Na8Mn2(Ge2Se6)2
Band gap: 1.95 eV

sodium bromate
Band gap: 4.85 eV

NaYbSe2
Band gap: 1.9 eV

sodium antimonate (NaSbO3)
Band gap: 3.6 eV

NaYbS2
Band gap: 2.7 eV

BiNa
Band gap: 0 eV

Na2ZnSe2
Band gap: 2.9 eV

Na2BaSnS4
Band gap: 3.27 eV

Na2Zn2S3
Band gap: 3.6 eV

Na2SrSnS4
Band gap: 3.12 eV